GaS0.37Se0.63 is known to have a band gap of 2.24 eV.

For ZnGaTe2, E_g = 1.2 eV.

Another example is CdGaInS4, with a band gap of approximately 2.58 eV.

Consider GaV4Se8, which has a band gap of approximately 0.17 eV.